Table 4. Band gap of some solids
Material	E_g (eV)
Tl2Ge2Se5	2.0
Tl2In2SeS3	2.19
TlGaS2	2.45
Cs2Tl2Cl6	2.5
Tl3VS4	1.8
Tl2TeBr6	2.06
Tl6SeI4	1.86
Tl2GeS3	2.3
Tl3PS4	2.2
TlBiP2S6	1.81